Going from thallium gallium selenide (TlGaSe₂) to RbH₃(SeO₃)₂, the band gap rises from 1.93 eV to 4.84 eV.

The valence and conduction bands of La₂PbSe₄ are separated by 1.26 eV.

For Na₈Mn₂(Ge₂Se₆)₂, E_g = 1.95 eV.

The band gap of SnS1.4Se0.6 is 1.65 eV.

Pb0.97Sn0.03Se is known to have a band gap of about 0.24 eV.

Na₂ZnSe₂ is characterized by a band gap of 2.9 eV.

BaZn(SeO₃)₂'s band gap is 3.8 eV.

SnS0.1Se0.9 has a 0.86 eV band gap.

RbSc(SeO₃)₂ is a wide-gap material whose band gap is about 4.9 eV.